Experiment gives LaOs4P12 (Im-3, powder) a bulk modulus of 190 GPa.
Experiments find that TiSnO3 (R-3, powder) has a bulk modulus of 23 GPa.
Experiments find that V3Ge (Pm-3n, 300 K) has a bulk modulus of 170 GPa.
Experiments find that TiS2 (P-3m1, by x-ray diffraction under pressure) has a bulk modulus of 45.9 GPa.
Experiment gives KNiF3 (Pm-3m) a bulk modulus of 85.1 GPa.
Experiments find that LaFe4P12 (Im-3, powder) has a bulk modulus of 150 GPa.
Experiment gives Ni1.06Si0.94 (P213, 300 K) a bulk modulus of 171 GPa.
Experiments find that Fe2.925Ca0.081Mg0.069Al1.9Si3O12 (Ia-3d, 298 K) has a bulk modulus of 174.9 GPa.
Experiments find that Ti3GeC2 (P63/mmc, 300 K) has a bulk modulus of 186 GPa.
Experiments find that Mg0.1Fe0.9O (Fm-3m, cubic B1 (rocksalt), 300 K) has a bulk modulus of 150 GPa.
Experiment gives NaCl (Fm-3m, 295 K) a bulk modulus of 24.9 GPa.
Experiment gives Ca2Mn3O8 (C2/m, powder, monoclinic layered, 120 K) a bulk modulus of 130 GPa.